Measured properties

Ba3In2O6 (I4/mmm, powder, tetragonal) was studied experimentally, and its band gap equals 2.8 eV.
As measured, CsTaN2 (Fd-3m, powder, diffuse reflectance) is found to have a band gap of 2.2 eV.
As measured, Sb2Se3 (Pnma, film, orthorhombic, UV-vis absorption spectroscopy) is found to have a band gap of 1.2 eV.
As measured, Ba2GaSe4 (P21/c, UV/vis/NIR diffuse reflectance) is found to have a band gap of 1.63 eV.